For PbS, the band gap is 0.41 eV. The accepted value for the band gap of Cd2Hg2Br2S2 is around 2.41 eV. The band gap of Cd4GeS6 is 2.52 eV. The band gap of Ag6PS5Br is 1.95 eV.